As measured, Mn3Ge (P63/mmc, in the basal plane, at 5 K, by inelastic neutron scattering, on co-aligned single crystals) is found to have a magnon speed of 25.83 km/s.